| Crystal | Band-gap energy (eV) |
|---|---|
| Sr2Co(BO3)2 | 3.5 |
| strontium pyrotantalate (Sr2Ta2O7) | 4.6 |